La₂SnSe₅ has a gap of about 1.65 eV.

The gap in BaV₂SeO₈ amounts to approximately 2.13 eV.

The gap of As₂Se₃ is about 2.1 eV.

The valence and conduction bands of LaS1.86Se0.14 are separated by 2.5 eV.

Ga0.6In1.4Se3 has a 2.09 eV gap.

It takes 1.21 eV to lift an electron across the gap of Cu2.05Mn0.98Sn0.99Se4.